For MgBi₂O₆, E_g = 1.8 eV. Rh₃Bi₁₄ has no band gap: it is a metal. Cd0.97Be0.03Te has a band gap of approximately 1.61 eV. For BeGeN₂, the band gap is 4.9 eV.